Another example is Cs2ZnGe3S8, with a bandgap of 3.32 eV. The bandgap of cesium europium bromide is 2.9 eV. What is the bandgap of Cs2SnCl5.11Br0.89? It is approximately 4.42 eV. The bandgap of Cs2Tl2Cl6 (2.5 eV) is narrower than that of Cs2In2Cl6 (3.0 eV). With a bandgap of 7.5 eV, cesium lithium yttrium chloride (Cs2LiYCl6) is an insulator.